GeAs2
Bandgap: 1.06 eV

SrOs4As12
Bandgap: 0 eV

As4S4
Bandgap: 2.5 eV

IrSi3As3
Bandgap: 1.2 eV

K3Ta2AsS11
Bandgap: 2.21 eV

Li0.2Na0.8AsSe2
Bandgap: 1.57 eV

Ga0.938In0.062As0.059Sb0.941
Bandgap: 0.64 eV

MoAs2
Bandgap: 0 eV

VAs
Bandgap: 0 eV

Cu3AsS4
Bandgap: 1.24 eV